Band gap
- erbium metal: 0 eV
- ErNi0.96Sb: 0.1 eV
- ErPdSb: 0.28 eV
- EuErCuSe3: 1.79 eV
- Er3GaS6: 3.08 eV
- LaErS3: 1.6 eV